La3Se4 is metallic, so its band gap is 0 eV. The conduction band of LaWN3 lies 1.2 eV above its valence band. Another example is La2NiO4, with a band gap of 4.0 eV. E_g(CaLa2S4) = 2.7 eV. For La3Rh4Sn13, the band gap is zero. La2MoO6 has a band gap of 3.65 eV. The band gap is 2.87 eV in La5As2S9Cl3, against 2.03 eV in LaFe0.5Mo0.5O3. LaIrGe3 has a band gap of 0 eV. It is a metal. LaPb3 has no band gap: it is a metal.